Some typical values of the band gap are 0.2 eV for As0.19P0.81, 0 eV for La(FeP)2, 0.56 eV for InAs0.81P0.19 and 1.3 eV for LiCdP.